Reported measurements

Experiments find that NaLa(WO4)2 (I41/a, 300 K) has a highest zone-centre phonon of 923 cm⁻¹.
Experiments find that N2O5 (P63/mmc, film, 168 K) has a highest zone-centre phonon of 2375 cm⁻¹.
Experiment gives PtO (P42/mmc, film) a highest zone-centre phonon of 657 cm⁻¹.
Experiment gives GeTe (R3m, film, 2.8 nm) a highest zone-centre phonon of 140.3 cm⁻¹.
Experiments find that TmMnO3 (P63cm, polycrystal, 4 K) has a highest zone-centre phonon of 701.8 cm⁻¹.
Experiments find that Er2Mn2O7 (Fd-3m, powder) has a highest zone-centre phonon of 596 cm⁻¹.
Experiment gives CuI (F-43m, 80 K) a highest zone-centre phonon of 133 cm⁻¹.
Experiments find that Rb2SnCl6 (Fm-3m, at room temperature, by Raman spectroscopy, on small crystals) has a highest zone-centre phonon of 318 cm⁻¹.
Experiments find that Ta3Se12I (P-421c, 90 K) has a highest zone-centre phonon of 293.9 cm⁻¹.
Experiments find that CaSi2 (R-3m, film, rhombohedral hR6, 300 K) has a highest zone-centre phonon of 413 cm⁻¹.
Experiment gives YCrO4 (I41/amd, by Raman scattering, on a powder) a highest zone-centre phonon of 863 cm⁻¹.
Experiment gives NaH2N (Fddd, powder, 295 K) a highest zone-centre phonon of 3261 cm⁻¹.
Experiment gives MoTe2 (P21/m, monolayer, 1T' monolayer) a highest zone-centre phonon of 271 cm⁻¹.
Experiments find that GaTe (C2/m, monoclinic layered, 300 K) has a highest zone-centre phonon of 283 cm⁻¹.
Experiments find that Cs2Ag0.4Na0.6InCl6 (Fm-3m) has a highest zone-centre phonon of 294 cm⁻¹.
Experiment gives MoO3 (Pnma, orthorhombic alpha, 300 K) a highest zone-centre phonon of 996 cm⁻¹.